Table 4. Band gap of some solids
Material	E_g (eV)
Nd	0
NdTe2	0.48
NdCuTeO	2.26
NdCrO3	3.1
NdGaO3	3.8
Ne	21.58